Bandgap
- Tl₂SiSe₃: 2.1 eV
- Cs₂SnAs₂Se₉: 1.45 eV
- LiEuPSe₄: 2.0 eV
- IrSe₂: 1.0 eV